The band gap in trihafnium tetranitride amounts to about 1.8 eV. Another example is KHfCuSe3, with a band gap of around 1.3 eV. The valence and conduction bands of HfS1.2Se0.8 are separated by 1.66 eV. For Hf3Ge, the band gap is zero. Hafnium indium carbide (Hf2InC) has no band gap: it is a metal. It takes 1.66 eV to lift an electron across the band gap of HfS1.36Se0.64. HfS0.4Se1.6 has a 1.35 eV band gap. Take the band gap of Ta0.5Hf0.5N0.5O1.5 to be 2.27 eV. AsHfOs has a band gap of 0 eV. It is a metal. The accepted value for the band gap of Hf2Se3S is 1.35 eV.